CsPb₂Cl₅ is characterized by a band gap of around 4.27 eV. Cs₂TiI₆ is a semiconductor whose band gap is 1.02 eV.